Eg(PbGa4S7) = 3.08 eV.

PbFe0.5Nb0.5O3 is a semiconductor. Its band gap is 2.67 eV.

Tl4PbTe3 is characterized by a band gap of around 0.19 eV.

For Zr3Pb, the band gap is zero.